Band gap
- NbC: 0 eV
- AgNbO3: 2.8 eV
- NbS3 (P21/m): 0.38 eV
- Nb0.6Ru0.4: 0 eV
- SrNb2O6: 4.18 eV
- Nb3O7F: 3.39 eV
- NbC0.5: 0 eV
- CuNbO3 (monoclinic): 2.0 eV
- Nb3B4: 0 eV
- LaNb3O9: 3.22 eV